Cs2SnCl2.57Br3.43
Gap: 3.51 eV

CsBaAsS4
Gap: 2.91 eV

Cs3Sb0.96Bi1.04Cl9
Gap: 2.83 eV

CsZnErTe3
Gap: 2.12 eV

Cs2Nb4O11
Gap: 3.7 eV

Cs2PtCl6
Gap: 2.16 eV